TaGe2 is metallic, so its band gap is 0 eV.

$E_g$(Pb0.88Ge0.12Se) = 0.28 eV.